formula & method & unit cell \\
\hline
Li2MoF6 (P42/mnm) & experiment & a = 4.69 Å, c = 9.19 Å, 11.2 Å³ per atom \\
K3Ta2S11 (C2/c) & experiment & 26.0 Å³ per atom \\
BaAu2S2 (I41/amd, 293 K) & experiment & a = 6.39 Å, c = 12.79 Å, 26.1 Å³ per atom \\
CaMg2Al2N4 (I4/m, 293 K) & experiment & a = 8.07 Å, c = 3.29 Å \\
Rb2TiGe3O9 (P-3c1) & experiment & a = 12.2 Å, c = 10.15 Å, 14.5 Å³ per atom \\
Co3Mo3C (Fd-3m, powder) & experiment & a = 11.07 Å \\
C16H16CuN4O8 (P-1, 293 K) & experiment & 9.4 Å³ per atom \\
CaIrO3 (Cmcm, 100 K) & experiment & a = 3.13 Å, b = 9.88 Å, c = 7.3 Å, 11.3 Å³ per atom \\
ZrPRu (Pnma) & experiment & a = 6.4 Å, b = 3.87 Å, c = 7.32 Å \\
UTeN (P4/nmm) & experiment & a = 3.93 Å, c = 7.62 Å, 19.6 Å³ per atom \\
C12H3BO12Ru4 (Cm) & experiment & 15.3 Å³ per atom \\
MgH12SO9 (R3) & experiment & a = 8.8 Å, c = 9.06 Å, 8.8 Å³ per atom \\
NiMoP8 (P-31c) & experiment & a = 6.22 Å, c = 8.73 Å, 14.6 Å³ per atom \\
Zn13Sb10 (P-1, 150 K) & experiment & 23.2 Å³ per atom \\
SmMn2Ge1.6Si0.4 (I4/mmm) & experiment & a = 4.03 Å, c = 10.78 Å \\
C10H24N2ZnO6 (C2, 150 K) & experiment & a = 9.9 Å, b = 6.35 Å, c = 13.14 Å \\
C32H21N3O2 (P-1, 100 K) & experiment & 9.7 Å³ per atom \\
Eu2SnS4 (Pnma) & experiment & a = 11.19 Å, b = 8.77 Å, c = 7.54 Å, 26.4 Å³ per atom \\
N2H12SiC6OF6 (P21, 100 K) & experiment & 9.3 Å³ per atom \\
SrPt5 (P6/mmm) & experiment & a = 5.39 Å, c = 4.37 Å \\
C10H10Cl4N2Pt (C2/m, 173 K) & experiment & 11.7 Å³ per atom \\
Zn4B6O12Se (I-43m, powder, 300 K) & experiment & a = 7.68 Å \\
CdP2H4O4 (C2/c, 293 K) & experiment & 12.1 Å³ per atom \\
YCoC (P42/mmc) & experiment & a = 3.65 Å, c = 6.86 Å \\